The band gap in AlSnBO4 amounts to 3.73 eV. Ba5Nb4O15 and AlPO4 have band gaps of 3.8 and 8.1 eV, respectively. Ni3V2O8 exhibits a band gap of about 2.29 eV. Bi2Fe4O9 is a semiconductor. Its band gap is approximately 2.1 eV. The accepted value for the band gap of NaRhO2 is around 1.8 eV. ZnO has a band gap of about 3.35 eV. With a band gap of 2.7 eV, Ba2MgMoO6 is a semiconductor. GaInO3 and Sr0.98Ba0.02SnO3 have band gaps of 3.3 and 3.97 eV, respectively.